Values from experiment

When Ti1.6Zr3.4Sn3 (P63/mcm) is measured, the unit cell is a = 8.33 Å, c = 5.63 Å.
Researchers measured C3H12BN (R3m, 150 K) and found that its unit cell is a = 9.08 Å, c = 5.89 Å, 8.2 Å³ per atom.
When TlCrS2 (R3m) is measured, the unit cell is a = 3.54 Å, c = 21.92 Å.
Researchers measured MoN0.98 (Fm-3m, film, 30 nm) and found that its unit cell is a = 4.22 Å.
Researchers measured BaVCu4P4O17 (P4212) and found that its unit cell is a = 9.56 Å, c = 7.16 Å, 12.1 Å³ per atom.
Researchers measured HoFeC2 (Amm2, polycrystal) and found that its unit cell is a = 3.56 Å, b = 4.55 Å, c = 5.98 Å.
Researchers measured Sr4Br6O (P63mc, 173 K) and found that its unit cell is a = 9.82 Å.
Researchers measured La3SiBr3 (I4132) and found that its unit cell is a = 12.16 Å, 32.1 Å³ per atom.
Researchers measured Nb0.85Ti0.15N (Fm-3m, 11 nm) and found that its unit cell is a = 4.4 Å.
Researchers measured C3H10Cl2N2O4 (P-1, 100 K) and found that its unit cell is a = 5.98 Å, b = 7.5 Å, c = 9.34 Å.
When CoCr2O4 (Fd-3m, nanostructure) is measured, the unit cell is a = 8.31 Å.
When Mn5Si3 (P63/mcm, hexagonal D8_8, 300 K) is measured, the unit cell is a = 6.91 Å, c = 4.81 Å.
When CrTe (P63/mmc, NiAs-type hexagonal) is measured, the unit cell is a = 4 Å, c = 6.22 Å.
When MoP3O9 (Cc) is measured, the unit cell is 12.9 Å³ per atom.
Researchers measured C2H8N8O6 (P-1, 153 K) and found that its unit cell is a = 3.91 Å, b = 7.56 Å, c = 14.93 Å.
When KSnAs (P63mc) is measured, the unit cell is a = 4.1 Å, c = 12.82 Å, 31.1 Å³ per atom.
When Ga2RhC4Cl7O4 (P-1) is measured, the unit cell is 22.9 Å³ per atom.
Researchers measured K2NiF4 (I4/mmm, powder, 298 K) and found that its unit cell is a = 4.01 Å, c = 13.09 Å.
Researchers measured Co4Ta2O9 (P-3c1, trigonal buckled honeycomb) and found that its unit cell is a = 5.17 Å, c = 14.13 Å.
Researchers measured MgNi3C0.970 (Pm-3m, 295 K) and found that its unit cell is a = 3.81 Å.
When C7H3NS (P1) is measured, the unit cell is 10.5 Å³ per atom.
Researchers measured LaTe3 (Cmcm) and found that its unit cell is b = 26.27 Å.
When NiBi3 (Pnma, orthorhombic Pnma) is measured, the unit cell is a = 8.88 Å, b = 4.1 Å, c = 11.48 Å.
When CeTiGe (P4/nmm, powder) is measured, the unit cell is a = 4.13 Å, c = 7.91 Å.